La3Ni4Si4 has no band gap: it is a metal.

LaRu2Si2 is metallic, so its band gap is 0 eV.

ZnLa2Se4 is a semiconductor. Its band gap is approximately 1.86 eV.

LaOs2 has no band gap: it is a metal.